Laboratory data

| compound | value [Te atoms per Mo6Se8-xTex formula (x)], experimental |
|---|---|
| Mo3Se4 (R-3): Te content x at which the hexagonal c lattice constant of Mo6Se8-xTex (Te in place of Se) is smallest: c first shrinks from x = 0 to this x (one Se atom in 8 replaced), then grows with further Te up to x = 8 | 1 |